[lab-measured] Ba2YIr0.9Sb0.1O6 (Fm-3m, cubic double perovskite, 300 K): unit cell = a = 8.356 Å
[lab-measured] B2O3 (Cmc21): unit cell = a = 7.803 Å
[lab-measured] LiCNO (R-3m): unit cell = a = 3.23 Å
[lab-measured] NaZr2FeF11 (C2/m): unit cell = a = 9.069 Å, b = 6.736 Å, c = 7.757 Å
[lab-measured] Mn0.05Co0.95Ge (P213, cubic B20, 300 K): unit cell = a = 4.645 Å
[lab-measured] Cs2KGdF6 (Fm-3m, 293 K): unit cell = a = 9.569 Å
[lab-measured] Ba3Fe3Se7 (P63mc): unit cell = a = 10.843 Å, c = 7.384 Å, 28.92 Å³ per atom
[lab-measured] CsGaSe2O6 (C2/m, 173 K): unit cell = 16.47 Å³ per atom